formula, source, unit cell
"Fe3Se4 (C2/m, powder)", experimental, c = 6.2 Å
"La5Ti5O17 (P21/c, 293 K)", experimental, 12.55 Å³ per atom
"NbP2H20C4N4O9F (P-1, 293 K)", experimental, 8.37 Å³ per atom
"C12H24Br2N6S3Zn (R3, 296 K)", experimental, "a = 11.359 Å, c = 14.517 Å, 11.27 Å³ per atom"
K3Na8FeH12S6N2O36 (R-3), experimental, "a = 10.898 Å, c = 24.989 Å, 12.60 Å³ per atom"
MnH8C2S2N2O4 (P21/c), experimental, 13.06 Å³ per atom
LaPt3 (Pm-3m), experimental, "a = 4.074 Å, 16.91 Å³ per atom"
"HoPt3 (Pm-3m, powder)", experimental, a = 4.064 Å
NaInS0.5Se1.5 (R-3m), experimental, "a = 3.921 Å, c = 20.614 Å"
K3Ta4F15 (Pmn21), experimental, "a = 3.918 Å, b = 18.072 Å, c = 19.057 Å, 15.33 Å³ per atom"
PrZn (Pm-3m), experimental, "a = 3.684 Å, 25.00 Å³ per atom"
"C26H10F2N4S2 (P-1, 294 K)", experimental, "a = 7.163 Å, b = 7.947 Å, c = 9.111 Å"
"Rb2Ba3P4O14 (P212121, 173 K)", experimental, "a = 8.949 Å, b = 9.409 Å, c = 18.428 Å, 16.86 Å³ per atom"
CaAl2Si6H5O16 (P21), experimental, 15.12 Å³ per atom
Na2TiSi4H4O13 (P21/c), experimental, 11.09 Å³ per atom
"La1.85Sr0.15CuO4 (I4/mmm, high-temperature tetragonal)", experimental, "a = 3.778 Å, c = 13.237 Å"
Rb2HgO2 (I4/mmm), experimental, "a = 4.139 Å, c = 14.239 Å, 24.39 Å³ per atom"
Ba8Bi4H2O (I4/mmm), experimental, "a = 5.191 Å, c = 38.376 Å"
"C12H8O3 (P-1, 120 K)", experimental, 9.65 Å³ per atom
"Au0.76Co0.24 (Fm-3m, nanostructure)", experimental, a = 4.004 Å
"Ba2CuTe0.9W0.1O6 (P-1, triclinic hexagonal-perovskite derivative, 1.55 K)", experimental, "a = 5.707 Å, b = 5.849 Å, c = 10.255 Å"
"CeTl2P2S7 (P21/c, 175 K)", experimental, 25.06 Å³ per atom
"Ca2CrN3 (P-1, 173 K)", experimental, 13.78 Å³ per atom
"La2O2Fe2OS2 (I4/mmm, powder, body-centred tetragonal layered oxychalcogenide, 300 K)", experimental, "a = 4.044 Å, c = 17.895 Å"
"NH13HgC6O2Se (P21, 293 K)", experimental, 11.13 Å³ per atom
"CsSm2Ag3Te5 (Cmcm, 293 K)", experimental, "a = 4.58 Å, b = 16.251 Å, c = 18.648 Å, 31.54 Å³ per atom"
"Mg2Ge (Fm-3m, powder, 295 K)", experimental, a = 6.394 Å
"CaUO4 (R-3m, powder)", experimental, a = 3.877 Å
"LaI3 (Cmcm, powder)", experimental, b = 14.01 Å
PbSe0.277S0.723 (Fm-3m), experimental, a = 5.996 Å
"ScUS3 (Cmcm, 100 K)", experimental, "a = 3.75 Å, b = 12.11 Å, c = 9.18 Å"
"Ba2YInTe5 (Cmc21, 153 K)", experimental, "a = 4.514 Å, b = 20.087 Å, c = 14.093 Å, 35.49 Å³ per atom"